Some typical values of the energy gap are 3.4 eV for sodium niobium oxide (NaNbO3), 4.07 eV for NaLa(WO4)2, 3.6 eV for sodium antimonate (NaSbO3), 3.1 eV for Cs2NaScI6, 2.15 eV for Na8Eu2(Ge2S6)2, 2.17 eV for NaSnAsS4, 2.06 eV for NaGe3P3, 2.06 eV for Na8Sn2(Ge2S6)2, 4.57 eV for sodium molybdate (Na2MoO4) and 3.8 eV for Na2SrGeS4.